LuRhO3 has a band gap of 2.2 eV. LuCo2 is a metal (E_g = 0 eV). LuB12 is metallic, so its band gap is 0 eV. The band gap in LaLuO3 amounts to 5.6 eV. The accepted value for the band gap of Li2HgGeSe4 is approximately 2.27 eV. For LiGe2N3, E_g = 4.16 eV.